It takes 5.64 eV to lift an electron across the band gap of Ba₃Lu₄O₉. Ba₃(VO₄)₂ is a wide-gap material. Its band gap is 3.8 eV. Another example is baria, with a band gap of approximately 4.0 eV. $E_g$(CuBaSiTe₃) = 1.65 eV. BaHf0.45Zr0.55S3 is a semiconductor whose band gap is approximately 1.88 eV. What is the band gap of BaMnSnS₄? It is about 1.9 eV.